Some typical values of the band gap are 1.92 eV for Ba2Hf0.96Zr1.04S6 and 3.5 eV for KBa₂Ta₃O₁₀.